Sr2InO3CuS is known to have a band gap of 2.29 eV. The valence and conduction bands of La5As2S9Cl3 are separated by approximately 2.87 eV. KBi3S5 has a band gap of 1.26 eV. It takes 2.42 eV to lift an electron across the band gap of CdS (wurtzite). SrGa2S4 is a wide-gap material. Its band gap is 4.4 eV. Sr2CdGe2OS6 possesses a band gap of 3.13 eV.